How wide is the band gap in Cs2HgGe3S8? It's 3.27 eV.

Cs2ZnGe3Se8 has a band gap of 2.31 eV.

For germanium monoarsenide, the band gap is approximately 0.8 eV.

For Li2EuGeS4, the band gap is around 2.54 eV.

BaGe3 is a metal ($E_g$ = 0 eV).

With a band gap of 1.37 eV, Cu7GeSe5I is a semiconductor.

For germanium telluride (GeTe), $E_g$ = 0.7 eV.

What is the band gap of Pb2GeSe4? It is 1.42 eV.

Ca3Ir4Ge4 is a metal, with no band gap.

The conduction band of lithium magnesium germanate (Li2MgGeO4) lies 5.47 eV above its valence band.